Na2FeH4C5(N2O)3 is a semiconductor whose band gap is 2.45 eV. For LaOBr, the band gap is 5.35 eV. Another example is Zn0.07Ga0.93N0.93O0.07, with a band gap of about 2.89 eV. The accepted value for the band gap of SmInO3 is 4.12 eV.